Laboratory data

According to lab measurements, BaTiO3 (Pm-3m) has a unit cell of a = 4.082 Å, 13.61 Å³ per atom.
According to lab measurements, Cu27.5Ni27Sn45.5 (P63/mmc) has a unit cell of a = 4.151 Å, c = 5.106 Å.
According to lab measurements, Fe2.473Mn0.493O4 (Fd-3m) has a unit cell of a = 8.461 Å.
In the laboratory, Sr2ZnWO6 (P21/c, powder) shows a unit cell of b = 5.609 Å.
In the laboratory, YMn3.24Zn14.77In3.99 (Fd-3m, cubic CeCr2Al20 type, 300 K) shows a unit cell of a = 14.527 Å.
According to lab measurements, LiNbWO6 (P-421m) has a unit cell of a = 4.682 Å, c = 9.275 Å, 11.29 Å³ per atom.
In the laboratory, AlFe2B2 (Cmmm) shows a unit cell of a = 2.923 Å, b = 11.046 Å, c = 2.875 Å, 9.28 Å³ per atom.
According to lab measurements, C8H11BO4 (P-1, 105 K) has a unit cell of 9.09 Å³ per atom.
In the laboratory, C2N4O (C2/c, 100 K) shows a unit cell of 12.66 Å³ per atom.
According to lab measurements, Sr0.9955Pr0.003TiO3 (Pm-3m) has a unit cell of a = 3.907 Å.
According to lab measurements, H8WC3N2Cl4O2 (P21/c, 100 K) has a unit cell of 13.45 Å³ per atom.
According to lab measurements, InSe (P63/mmc, powder) has a unit cell of a = 4 Å, c = 16.62 Å.
In the laboratory, SbAsPd5 (Fd-3m) shows a unit cell of a = 12.28 Å, 16.53 Å³ per atom.
In the laboratory, Sr2Ni0.6Zn0.4TeO6 (C2/m) shows a unit cell of c = 5.631 Å.
In the laboratory, ZnH8C6S2N4Cl2 (P21/c, 292 K) shows a unit cell of 13.65 Å³ per atom.
According to lab measurements, ZrIr3 (Pm-3m) has a unit cell of a = 3.94 Å, 15.29 Å³ per atom.
According to lab measurements, NdMn2Si2 (I4/mmm) has a unit cell of c = 10.542 Å.
In the laboratory, Ba(FeSb3)4 (Im-3, powder) shows a unit cell of a = 9.199 Å.
In the laboratory, SmNiO3 (Pnma) shows a unit cell of a = 5.437 Å, b = 7.567 Å, c = 5.328 Å, 10.96 Å³ per atom.
In the laboratory, Ca0.5Sr0.5TiGeO5 (P21/c, 298 K) shows a unit cell of b = 8.975 Å.
According to lab measurements, Li3TeHO4 (P21/m, 293 K) has a unit cell of 11.85 Å³ per atom.
According to lab measurements, NaZrCuS3 (Cmcm) has a unit cell of a = 3.688 Å, b = 12.838 Å, c = 9.726 Å.
According to lab measurements, AgGaS2 (I-42d) has a unit cell of a = 5.74 Å, c = 10.26 Å.
According to lab measurements, MgSiN2 (R-3m, powder) has a unit cell of a = 2.838 Å, c = 14.558 Å.
According to lab measurements, Na2Zn3SnAs4 (P-3m1, 173 K) has a unit cell of a = 4.164 Å, c = 7.509 Å.
According to lab measurements, NaMgF3 (Pnma, 100 K) has a unit cell of a = 5.481 Å, b = 7.638 Å, c = 5.332 Å, 11.16 Å³ per atom.
In the laboratory, C8H2Cl5N (P21/m, 299 K) shows a unit cell of 16.51 Å³ per atom.
In the laboratory, Mn3TeO6 (R-3, ceramic, rhombohedral, hexagonal setting) shows a unit cell of a = 8.867 Å, c = 10.673 Å.
In the laboratory, C24H20BNa (I-42m, 295 K) shows a unit cell of a = 11.477 Å, c = 7.441 Å, 10.65 Å³ per atom.
According to lab measurements, BaMg2Sb2 (P-3m1, polycrystal) has a unit cell of a = 4.768 Å, c = 8.129 Å.
In the laboratory, MnH5C3N2Cl3 (C2/c, 100 K) shows a unit cell of 13.42 Å³ per atom.
According to lab measurements, CuClLaNb2O7 (Pbam, powder, alpha, orthorhombic Pbam, 300 K) has a unit cell of c = 11.734 Å.